Experimental results

| compound | ordered moment [μB], experimental |
|---|---|
| Tb2Sn2O7 (Fd-3m, powder, cubic pyrochlore, for Tb, 0.1 K) | 5.9 |
| YCo5 (P6/mmm, for Co) | 1.77 |
| Mn(SbO3)2 (P321, powder, for Mn, 6 K) | 4.12 |
| Sr2FeWO6 (P21/c, powder, for Fe, 10 K) | 3.86 |
| DyNi2B2C (I4/mmm, powder, for Dy, 1.7 K) | 8.47 |
| TiAlCo2 (Fm-3m, for Co) | 0.35 |
| TmAgGe (P-62m, hexagonal distorted kagome, for Tm, 2 K) | 6.3 |
| CaMnO3 (Pnma, for Mn) | 2.6 |